The accepted value for the band gap of DyCrO3 is 3.28 eV.

LaCrSb3 is a metal, with no band gap.